For YPd2Si2, the energy gap is zero.

For UPt2Si2, the energy gap is zero.